trimanganese silicide
Bandgap: 0 eV

UMn2
Bandgap: 0 eV